Table 8. Band gap of some solids
Material	E_g (eV)
K3GeS3(OH)(H2O)	3.7
C6H6	8.0